compound	pressure slope of the gap (measured) [meV/GPa]
YVO4 (I41/amd, by optical absorption, on a single crystal)	18.7
LuVO4 (I41/amd, by optical absorption, on a single crystal)	18.9